{"formula": "Al2O3 (R-3c, surface, (0001) face, corundum (alpha)): inward contraction of first interlayer spacing relative to bulk, Al termination; printed as positive inward value", "source": "experimental", "value [%]": 51}
{"formula": "Fe2P (P-62m): Sudden expansion of the in-plane lattice constant a of Fe2P on cooling from the paramagnetic into the ferromagnetic state at the Curie point, in zero field (positive means a is longer in the ferromagnet)", "source": "experimental", "value [%]": 0.074}